CuBi₂O₄ is known to have a forbidden gap of 1.75 eV. The conduction band of PbBi₄Te₇ lies about 0.2 eV above its valence band. For bismuth iron chromium oxide (Bi₂FeCrO₆), the forbidden gap is approximately 1.5 eV. Bi₂OS₂ is known to have a forbidden gap of around 0.99 eV. Eg(GeBi₄Te₇) = 0.21 eV. What is the forbidden gap of Cs3Bi2Br6.75Cl2.25? It is around 2.67 eV. RhBi₂ is metallic, so its forbidden gap is 0 eV. PbBi₂Te₄ possesses a forbidden gap of 0.2 eV. It takes around 0.2 eV to lift an electron across the forbidden gap of GeSbBiTe₄. Eg(lead bismuth niobate) = 2.88 eV.